LiLu(MoO4)2
Band-gap energy: 3.58 eV

Li2Ga2GeS6
Band-gap energy: 3.51 eV

Li2ZnSnSe4
Band-gap energy: 2.0 eV

Li2PdO3
Band-gap energy: 2.29 eV

Li0.02Mg0.99Zr0.99N2
Band-gap energy: 2.0 eV

LiIn2CuSe4
Band-gap energy: 1.5 eV